Forbidden gap
- Mn(SbO₂)₂: 2.65 eV
- Sb2Se1.5Te1.5: 0.09 eV
- USb₂: 0 eV
- Gd₄GaSbS₉: 2.41 eV